Energy gap
- CsCuZrS₃: 1.42 eV
- Ho₂S₃: 2.58 eV
- PrSF: 2.6 eV
- Er₂S₃: 2.58 eV
- TlMo₆S₈: 0 eV
- SrCdSnS₄: 2.05 eV
- CdGa₂S₂Se₂: 2.67 eV
- MnS₂: 2.0 eV
- ScS: 0 eV
- KCu₄S₂Te: 0 eV